compound, source, melting point [K]
C28H34N2O2 (P21/c), lab-measured, 386
CePO4 (P21/c), lab-measured, 2318